Laboratory data

- NpO2 (Fm-3m): Extent of the fluorite solid solution when Y replaces Np in NpO2: the fluorite structure is kept from pure NpO2 up to about 66 mol% YO1.5 (Y as a percentage of all cations), with Np staying tetravalent: value (experimental) 66 mol% YO1.5